Experimental results

Experiments find that MnRhBi3 (Cmmm, powder, orthorhombic layered, 293 K) has a unit cell of a = 8.849 Å, b = 13.674 Å, c = 4.13 Å.
Experiment gives ScV0.5P0.5O4 (I41/amd) a unit cell of a = 6.67 Å, c = 5.956 Å.
Experiments find that SiH20C6N4 (P-1, 153 K) has a unit cell of 8.82 Å³ per atom.
Experiments find that CrCuSe2 (R3m) has a unit cell of a = 3.676 Å, c = 19.37 Å, 18.89 Å³ per atom.